The forbidden gap is 0.9 eV for KZrCuSe₃ and 11.61 eV for krypton.